Ti3Bi
Band gap: 0 eV

Si3(BiO3)4
Band gap: 4.35 eV

Hg4BiS2Cl5
Band gap: 2.52 eV

BiGaTeO6
Band gap: 3.49 eV

trilithium bismuthide
Band gap: 0.7 eV

sodium bismuthate(V)
Band gap: 2.6 eV